| Compound | Bandgap (eV) |
|---|---|
| YZn | 0 |
| Cu1.85Zn0.66Cd0.44SnS4.1 | 1.41 |
| zinc metal | 0 |
| V₂Zn₃O₈ | 2.96 |
| La₂TiZnO₆ | 3.9 |
| LaZnPO | 1.5 |
| CsZnHoTe₃ | 2.12 |
| LaMgZn₂ | 0 |
| Mn0.55Zn0.45GeN2 | 2.6 |
| ZnSc2S2.8Se1.2 | 1.83 |